Experimental results

compound	unit cell (experimental)
YbPtAl (Pnma)	a = 6.77 Å, b = 4.35 Å, c = 7.69 Å
BaAg8S5 (P21/m)	20.6 Å³ per atom